Zr₄Al₃ is a metallic conductor, and has no band gap.

YbCuAl has no band gap: it is a metal.

With a band gap of approximately 2.3 eV, Al1.04In0.96P2 is a semiconductor.

Mo₂Ti₂AlC₃ is a metal, with no band gap.

YbAlB₄ is a metal (E_g = 0 eV).

The accepted value for the band gap of SrSn0.8Al0.2O3 is 4.0 eV.